Gd2SO2
Band gap: 4.6 eV

gadolinium manganite (GdMnO3)
Band gap: 1.2 eV

GdPt3Si
Band gap: 0 eV

gadolinium niobate (GdNbO4)
Band gap: 4.93 eV

GdFe2BiO6
Band gap: 1.8 eV

Gd2SeO2
Band gap: 3.6 eV